Some typical values of the band-gap energy are 1.96 eV for BaGdCuSe3, 2.02 eV for Mg2GeSe4, 2.7 eV for YVSe2O8, 1.73 eV for Sn2P2Se6, 1.04 eV for K2Cu2Sn2Se6, 1.96 eV for Ga0.997B0.003Se, 2.3 eV for La2Se3, 0.82 eV for TlSbSe2, 1.8 eV for Se (hexagonal) and 2.66 eV for Sr4V2(Se2O7)3.